EuSe is a semiconductor. Its band gap is 1.8 eV. How wide is the band gap in ZnCu1.6Ag0.4SnSe4? It's approximately 0.95 eV.